For IrCr3, the gap is zero.

Ir3La is metallic, so its gap is 0 eV.

TaIrSn's gap is 2.4 eV.

CeIrAl4Si2 is a metal (E_g = 0 eV).

Li2IrSi3 has no gap: it is a metal.

Be5Ir is a metallic conductor, and has no gap.

Ce3In is a metal, with no gap.

With a gap of approximately 1.9 eV, Ga0.51In0.49P is a semiconductor.

Hg3In2Te6 is a semiconductor. Its gap is 0.72 eV.

The valence and conduction bands of CuInSe2 are separated by 1.02 eV.